Measured properties

Task: give the experimental result for BAs (F-43m, zinc blende, 300 K).
Answer: unit cell a = 4.777 Å

Task: give the experimental result for BaRu2As2 (I4/mmm, powder, ThCr2Si2-type tetragonal, 300 K).
Answer: unit cell a = 4.152 Å, c = 12.25 Å

Q: What unit cell has been measured for CsFeI4 (P21/c)?
A: 43.56 Å³ per atom.

Task: give the experimental result for Fe2.51Al0.26O4 (Fd-3m).
Answer: unit cell a = 8.341 Å

Q: What unit cell has been measured for K2PdC4S4N4 (P21/c)?
A: 20.24 Å³ per atom.

Task: give the experimental result for Ca3GeN (Pm-3m, powder).
Answer: unit cell a = 4.757 Å

Task: give the experimental result for TmTiGe (P4/nmm, powder).
Answer: unit cell a = 3.988 Å, c = 7.49 Å

Q: What unit cell has been measured for CsMnP (P4/nmm, powder, 5 K)?
A: a = 4.28 Å.